Table 5. Band gap of some solids
Material	$E_g$ (eV)
SrCdSnS₄	2.05
SrZnSnSe₄	2.14
SnSe0.8Te0.2	0.6
CaSnN₂	2.3
BaZr0.5Sn0.5O3	4.2
K₂Ag₂SnSe₄	1.8
Li₂MnSnSe₄	2.03
Sn₄As₃	0
tritin tetraoxide (Sn₃O₄)	2.9
CsSnCl1.5Br1.5	2.26